Reported measurements

ZnSb (Pbca, powder, orthorhombic, 300 K) by measurement -> linear thermal expansion coefficient 11.3 10⁻⁶/K
BaZrO3 (Pm-3m, powder, 250 K) by measurement -> linear thermal expansion coefficient 5.4 10⁻⁶/K
C24H12 (P21/c, 298 K) by measurement -> linear thermal expansion coefficient 63.3 10⁻⁶/K
Nd2Si2O7 (P41, polycrystal, 295 to 1523 K) by measurement -> linear thermal expansion coefficient 12.5 10⁻⁶/K